RbH3(SeO3)2
Bandgap: 4.84 eV

Rb2HC3N3O3
Bandgap: 4.96 eV